Rb₃Cu₈S₆ is a metal, with no band gap.

CuCrSnSe₄ is a semiconductor whose band gap is 0.5 eV.

UAgCu₄ is a metal (Eg = 0 eV).

The band gap in CuAlBr₂Cl₂ amounts to approximately 4.39 eV.